Experimental results

When HfN (Fm-3m, 295 K) is measured, the elastic constant C44 is 150 GPa.